Another example is Pb0.97Ge0.03Se, with a gap of approximately 0.25 eV.

For FePSe3, the gap is approximately 1.3 eV.

For CsAgSe4, the gap is 1.63 eV.

The gap in KPAuSe3 amounts to 1.93 eV.